LaMnO₃ has a gap of 1.1 eV.

The valence and conduction bands of Mn₁₅Si₂₆ are separated by 0.7 eV.

It takes 2.65 eV to lift an electron across the gap of Mn(SbO₂)₂.

E_g(BiMn₂O₅) = 1.2 eV.

What is the gap of Mn? It has none, as it is a metal.

What is the gap of MnSe? It is around 2.5 eV.